Values from experiment

## Nb2AsC (P63/mmc, polycrystal, 298 to 1473 K)
Measured results
linear thermal expansion coefficient: 7.3 10⁻⁶/K

## SrWO4 (I41/a, in the basal plane, 303 K)
Measured results
linear thermal expansion coefficient: 5.9 10⁻⁶/K

## Mn(SbO2)2 (P42/mbc, powder, in the basal plane, 300 K)
Measured results
linear thermal expansion coefficient: 8 10⁻⁶/K

## Ge (Fd-3m, 293 K)
Measured results
linear thermal expansion coefficient: 5.7 10⁻⁶/K